For Mn3Ga, the gap is zero. The accepted value for the gap of Zn0.88Mn0.12Te is 2.32 eV. Manganese monosilicide (MnSi) is a metal, with no gap. Mn3SnC is a metallic conductor, and has no gap.